Band gap
- CeIn2Ni9: 0 eV
- ZnCe6Si2S14: 1.8 eV
- Ce7Rh3: 0 eV
- CeNi5: 0 eV
- CeRu4P12: 0.08 eV
- CePt2In7: 0 eV